{"formula": "GdCuSe2ClO6 (P-1)", "source": "measured", "unit cell": "15.25 Å³ per atom"}
{"formula": "K2MnH8S2O12 (P21/c, 110 K)", "source": "measured", "unit cell": "11.31 Å³ per atom"}
{"formula": "Ta5B6 (Cmmm)", "source": "measured", "unit cell": "a = 3.139 Å, b = 22.602 Å, c = 3.289 Å, 10.61 Å³ per atom"}
{"formula": "DyPt2Al3 (Cmmm, polycrystal, 295 K)", "source": "measured", "unit cell": "a = 10.813 Å, b = 18.727 Å, c = 4.139 Å"}
{"formula": "C20H16N2O2 (Pbcn, 293 K)", "source": "measured", "unit cell": "a = 11.666 Å, b = 12.003 Å, c = 10.779 Å"}
{"formula": "EuPd2Sb2 (P4/nmm, 173 K)", "source": "measured", "unit cell": "a = 4.653 Å, c = 10.627 Å"}
{"formula": "Hg3C2N4Cl2 (Pca21)", "source": "measured", "unit cell": "a = 7.019 Å, b = 10.785 Å, c = 10.503 Å, 18.07 Å³ per atom"}
{"formula": "HfPdSb (Pnma, powder)", "source": "measured", "unit cell": "b = 4.204 Å"}